Experimental results

## SrFe2As2 (I4/mmm, powder, ThCr2Si2-type to orthorhombic Fmmm, 205 K): latent heat of the magnetic and structural transition
Experimental results
value: 200 J/mol